KBiS2 (alloy) is characterized by a band gap of about 1.23 eV. Ba2FeBiS5 has a band gap of 1.28 eV.